Ga2Se0.6Te2.4
Band gap: 1.2 eV

Hg5In2Te8
Band gap: 0.7 eV

NaScTe2
Band gap: 1.2 eV

Cd0.2945Hg0.7055Te
Band gap: 0.22 eV

BiTeBr
Band gap: 0.62 eV

BaBiTe3
Band gap: 0.26 eV

PbTe0.45Se0.35S0.2
Band gap: 0.34 eV

SrGa2Te4
Band gap: 0.93 eV

PbBi2Te4
Band gap: 0.2 eV

Pb0.8Sn0.2Te
Band gap: 0.2 eV